The conduction band of LaS0.254Se0.746F lies approximately 2.28 eV above its valence band. YOF has a wider band gap (7.2 eV) than NdSF (2.6 eV). LaF3 ($E_g$ = 9.7 eV) is an insulator. What is the band gap of LiF? It is around 13.7 eV. CF0.5 is a semiconductor with a band gap of 2.2 eV. Consider Sn3PO4F3, which has a band gap of 4.31 eV. The accepted value for the band gap of NiF2 is about 9.0 eV. K3WO3F3 is known to have a band gap of around 4.3 eV. SrCuSF possesses a band gap of 3.1 eV.